The gap is 0.28 eV for Pb0.88Ge0.12Se, 2.36 eV for CsPbBr2.7Cl0.3, 2.25 eV for PbVO3Cl and 1.42 eV for Pb2GeSe4.